The forbidden gap of BeAl2O4 is 9.0 eV.

AgIn(WO4)2 has a wider forbidden gap (3.12 eV) than Y2Ir2O7 (0.4 eV).

Gd2TiZnO6 exhibits a forbidden gap of 3.8 eV.

Zn(OH)F and MgWO4 have forbidden gaps of 3.6 and 4.06 eV, respectively.